Experimental results

formula & method & ordered moment [μB] \\
\hline
NaFeF3 (Pnma, powder, for Fe, 2 K) & experiment & 4.246 \\
NdCrO4 (I41/amd, powder, for Cr, 2 K) & experiment & 0.66 \\